Reported measurements

BAs (F-43m, zinc blende, 298 K) by measurement -> linear thermal expansion coefficient 3.9 10⁻⁶/K
MgSiO3 (Pbca, along c, 293 K) by measurement -> linear thermal expansion coefficient 9.6 10⁻⁶/K
LaNb0.9As0.1O4 (C2/c, 90% dense, 323 to 613 K) by measurement -> linear thermal expansion coefficient 14 10⁻⁶/K
SiC (F-43m, powder, zinc blende (3C, beta), 298 K) by measurement -> linear thermal expansion coefficient 2.4 10⁻⁶/K